Cu2CdGeS2.4Se1.6
Band gap: 1.75 eV

CsBiGeS4
Band gap: 2.28 eV

Ca3Ir4Ge13
Band gap: 0 eV

EuPt4Ge12
Band gap: 0 eV

Cu0.645Ga0.615Ge0.38S2
Band gap: 2.28 eV

Cd4GeSe6
Band gap: 1.77 eV